Ga2S3 possesses a bandgap of 2.84 eV.

What is the bandgap of Co2MnGa? It has none, as it is a metal.

It takes around 1.87 eV to lift an electron across the bandgap of CuGaS0.5Se1.5.

Li2Ga2GeS6's bandgap is about 3.51 eV.

EuGa2Te4 is a semiconductor with a bandgap of around 1.1 eV.

For Zn2InGaO5, the bandgap is approximately 3.23 eV.